Laboratory data

Measurements on H5C6NO3 (P-1, 90 K) yield a unit cell of 9.75 Å³ per atom.
By experiment, one obtains for H10C6S2O3 (P21/c, 150 K) a unit cell of 10.98 Å³ per atom.
By experiment, one obtains for LiNaV2O6 (C2/c) a unit cell of a = 10.184 Å, b = 9.067 Å, c = 5.832 Å.
Measurements on C14H16O2S (P-1, 180 K) yield a unit cell of 9.65 Å³ per atom.
Measurements on Sr8Ga15.9Si4.0Ge26.1 (Pm-3n, type-I clathrate) yield a unit cell of a = 10.703 Å.
By experiment, one obtains for YbAgGe (P-62m) a unit cell of a = 7.052 Å, c = 4.139 Å, 19.81 Å³ per atom.
Measurements on VBe12 (I4/mmm) yield a unit cell of a = 7.278 Å, c = 4.212 Å.
By experiment, one obtains for V0.65Pt0.35Se2 (P-3m1, film, 5 layers) a unit cell of c = 5.9 Å.
By experiment, one obtains for SrAlGe (P-6m2) a unit cell of a = 4.304 Å, c = 4.741 Å.
Measurements on Bi4Br2O5 (P21) yield a unit cell of 19.86 Å³ per atom.
Measurements on Nb2AsC (P63/mmc, powder) yield a unit cell of c = 11.904 Å.
By experiment, one obtains for Fe4CuNiO8 (Fd-3m) a unit cell of a = 8.362 Å.
Measurements on SnPd (Pnma) yield a unit cell of a = 6.13 Å, b = 3.87 Å, c = 6.32 Å, 18.74 Å³ per atom.
By experiment, one obtains for MnCd4Te5 (F-43m) a unit cell of a = 6.454 Å.
Measurements on KIn2Au4 (I4/mcm, 293 K) yield a unit cell of a = 8.668 Å, c = 8.368 Å, 22.45 Å³ per atom.
Measurements on Ni3FeN (Pm-3m, 20 nm) yield a unit cell of a = 3.756 Å.